Table 1. Band gap of some solids
Material	Eg (eV)
LaPd3	0
PdTe	0
UPd2Sn	0
YPd2Pb	0
YbPd2Sn	0
Pd17Se15	0
Pm	0
Pr3WO6Cl3	3.34
Pr	0
Pr3IrO7	0.5